Table 9. Band gap of some solids
Material	$E_g$ (eV)
Ag2MoO4	3.38
DyVO4	3.72